For Pb0.97Sn0.03Se, $E_g$ = 0.24 eV.

SnZrSe₃ ($E_g$ = 1.07 eV) is a semiconductor.

Na₂SrSnS₄ has a wider band gap (3.12 eV) than Cu₂BaSnSeS₃ (1.8 eV).

The band gap of lanthanum tristannide is 0 eV, as it is metallic.

What is the band gap of Mg₂SnS₄? It is around 2.05 eV.

Sn₇Ru₃ has no band gap: it is a metal.

The conduction band of Tl₂Sn₂S₅ lies 1.17 eV above its valence band.

For SnS1.74Se0.26, $E_g$ = 1.92 eV.

For Tl0.8In0.8Sn0.2Se2, $E_g$ = 1.79 eV.